Nb₂SnO₆ has a 2.3 eV gap.

The gap in gadolinium ferrite (GdFeO₃) amounts to 2.21 eV.

NiOOH (Eg = 1.75 eV) is a semiconductor.

Li₂SnTeO₆ is known to have a gap of 4.0 eV.